Band gap
- BiSnSbO6: 2.83 eV
- magnesium wolframate (MgWO4): 4.06 eV
- SrBiClO2: 3.5 eV
- La3Ir3O11: 0.06 eV
- gallium orthotantalate: 4.61 eV
- CeTi2O6: 2.7 eV
- Co0.6Zn0.4Fe2O4: 1.32 eV
- Sr2InO3CuSe: 1.88 eV
- Ba3Zn6(TeO6)(Si2O7)2: 4.4 eV
- sodium β-alumina (NaAl11O17): 6.0 eV